E_g(Mg3Sb1.5Bi0.5) = 0.28 eV.

The valence and conduction bands of MgNb2O6 are separated by around 4.2 eV.

For CeMg2Cu9, the band gap is zero.

The band gap of Sr2Mg(BO3)2 is 7.21 eV.

The accepted value for the band gap of Mg3Sb1.2Bi0.8 is 0.24 eV.

AgMg is a metallic conductor, and has no band gap.

The band gap in MgGeP2 amounts to around 2.0 eV.

MgPtSi is metallic, so its band gap is 0 eV.

Mg0.375Mn0.625GeN2 is a semiconductor. Its band gap is 2.7 eV.

MgMo6S8 has a band gap of 0 eV. It is a metal.